[measured] NaI (Fm-3m): shear modulus = 8.59 GPa
[measured] V (Im-3m): shear modulus = 46.8 GPa